Band gap
- Co9S8: 0 eV
- Mn2Ga2S5: 1.58 eV
- Bi2S3: 1.3 eV
- La4Ge3S6O6: 3.67 eV